How wide is the bandgap in La4Ti3O12? It's around 3.9 eV. It takes about 3.9 eV to lift an electron across the bandgap of ZnBaOS. The conduction band of Ga1.4In0.6O3 lies 3.98 eV above its valence band. Ba3Fe2O5Cu2S2 exhibits a bandgap of 1.03 eV. LaNiO3 is a metal, with no bandgap. Eg(YMn2O5) = 1.21 eV. Cr2O3 is known to have a bandgap of 3.4 eV. Sr2MnGe2OS6 has a bandgap of 3.2 eV. The valence and conduction bands of Fe2TiO5 are separated by approximately 2.2 eV. Ba5Nb4O15 is a wide-gap material with a bandgap of around 3.8 eV.